It takes approximately 2.7 eV to lift an electron across the band gap of K2Hg3Ge2S8. The conduction band of Ba2Sb2O2S3 lies around 2.78 eV above its valence band. Going from cadmium chromium sulfide (CdCr2S4) to KCuCe2S6, the band gap rises from 1.6 eV to 1.8 eV.